Measured properties

Measurements on Fe0.60Mg0.38Mn0.02CO3 (R-3c, calcite structure, 300 K) yield a unit cell of a = 4.672 Å, c = 15.252 Å.